Measured properties

As measured, TbGa2 (P6/mmm) is found to have a unit cell of a = 4.209 Å, c = 4.095 Å, 20.94 Å³ per atom.